The band gap of TlNi2S2 is 0 eV, as it is metallic. Fe2TiO4 is known to have a band gap of 2.12 eV. TiOCl exhibits a band gap of about 1.8 eV. Sr2TiO3F2 has a band gap of 3.36 eV. Ti2S is a metal, with no band gap. SrTiN2 has a 1.63 eV band gap. It takes 3.8 eV to lift an electron across the band gap of La2Ti2O7. What is the band gap of Bi4Ti3O12? It is around 3.1 eV. SrTi(PO4)2 is characterized by a band gap of about 3.6 eV. Ti3Se4 is a metal, with no band gap.